Some typical values of the gap are 0 eV for CePd₂Ga, 0 eV for Pd₃Bi₂Se₂, 0.22 eV for SrPd₃O₄, 1.6 eV for Cs₂PdBr₆, 0 eV for Pd₄Se, 0 eV for LaPd₂Si₂, 0 eV for CaPd₂As₂, 0.2 eV for PdSe, 0 eV for La₇Pd₃ and 0 eV for UPdSb.